PtSn4 has a band gap of 0 eV. It is a metal. Cu1.95Zn1.1Sn0.96Se4 ($E_g$ = 1.01 eV) is a semiconductor.